{"formula": "InAgS2 (I-42d): Shrinkage of the lattice constant a per unit fraction of Ag replaced by Cu, from a linear (Vegard) fit over the whole range from AgInS2 (a = 5.879 A) to CuInS2 (a = 5.523 A); positive means that a decreases as Cu is added", "source": "experimental", "value [A per unit Cu fraction on the Ag site]": 0.356}